The gap is 0.34 eV for PbTe0.45Se0.35S0.2, 3.34 eV for Pb₂TiOF(SeO₃)₂Cl, 2.38 eV for PbGa₂S₄, 1.44 eV for CuPb₁₃Sb₇S₂₄, 2.29 eV for Pb₂GeS₄ and 3.4 eV for lead hafnate.